Some typical values of the bandgap are 2.38 eV for Rb₂TeCl₆ and 3.1 eV for RbMoO₃(IO₃).